The forbidden gap of Cu0.55Ag0.4InTe2 is approximately 0.89 eV. The forbidden gap in Cu4SnS4 amounts to approximately 0.92 eV. The forbidden gap in In2Cu0.9AgTe4 amounts to 0.89 eV. E_g(Cu2CdGeS2.4Se1.6) = 1.75 eV.